Laboratory data

composition & method & unit cell \\
\hline
Fe4Mn1Si3 (P63/mcm, powder) & experiment & a = 6.807 Å, c = 4.734 Å \\
H11C5N3Cl2 (P21, 150 K) & experiment & 10.08 Å³ per atom \\
Tb4O4Se3 (C2/m, powder, 295 K) & experiment & a = 12.503 Å \\
CsCeCdSe3 (Cmcm, 153 K) & experiment & a = 4.388 Å, b = 15.758 Å, c = 11.424 Å, 32.91 Å³ per atom \\
Bi0.95Zr0.05FeO3 (R3c, film) & experiment & a = 5.596 Å \\
CuO (C2/c) & experiment & 9.99 Å³ per atom \\
CoV2O6 (P-1, powder, 2 K) & experiment & b = 7.172 Å \\
La2C2.946 (I-43d, 300 K) & experiment & a = 8.81 Å \\
C8H6ClNO4 (P-1, 293 K) & experiment & 11.35 Å³ per atom \\
Ca2MgB2H16C2O18 (P21/c) & experiment & 8.56 Å³ per atom \\
PdAu3 (Fm-3m) & experiment & a = 4.017 Å \\
Cu2FeGeS4 (I-42m, powder, 295 K) & experiment & a = 5.335 Å, c = 10.523 Å \\
Bi2Te7Cl8 (P-1) & experiment & 30.56 Å³ per atom \\
SrFe12O19 (P63/mmc) & experiment & a = 5.78 Å, c = 22.98 Å, 10.39 Å³ per atom \\
Cs3V2O2F7 (P63/mmc) & experiment & a = 6.335 Å, c = 14.871 Å \\
FeRuVSi (Fm-3m, disordered quaternary Heusler, L2_1 type with Fe/Ru mixed on 8c, 300 K) & experiment & a = 5.806 Å \\
Eu(OH)3 (P63/m) & experiment & a = 6.352 Å, c = 3.653 Å \\
Mn3Ga (I4/mmm, powder, 300 K) & experiment & a = 3.909 Å, c = 7.098 Å \\
CaZn2Ge2 (I4/mmm) & experiment & a = 4.21 Å, c = 10.85 Å \\
NbIr2B2 (Cc, 300 K) & experiment & a = 8.159 Å, b = 4.775 Å, c = 6.007 Å \\
C8H8O3 (P-1, 120 K) & experiment & 9.55 Å³ per atom \\
TiFe2Sn (Fm-3m, powder, 295 K) & experiment & a = 6.063 Å \\
SmMgGa (P-62m) & experiment & a = 7.376 Å \\
Co2TeO3Br2 (Pccn) & experiment & a = 10.518 Å, b = 15.863 Å, c = 7.773 Å \\
KRb2BiF6 (Fm-3m) & experiment & a = 9.369 Å, 20.56 Å³ per atom \\
SnF4 (I4/mmm, powder) & experiment & c = 7.924 Å \\
K2CoCl4 (P21/c) & experiment & 28.35 Å³ per atom \\
Rb2CrO4 (Pnma, 293 K) & experiment & a = 7.976 Å, b = 6.057 Å, c = 10.692 Å, 18.45 Å³ per atom \\
CaCuGe2O6 (P21/c, 298 K) & experiment & 11.76 Å³ per atom \\
C6H4ClN (P21/c, 298 K) & experiment & 11.27 Å³ per atom \\
SrLaTiFeO6 (Pnma) & experiment & a = 5.554 Å, b = 7.811 Å, c = 5.529 Å \\
RbNb2BiO7 (Pmc21, powder, 295 K) & experiment & a = 11.21 Å, b = 5.359 Å, c = 5.419 Å \\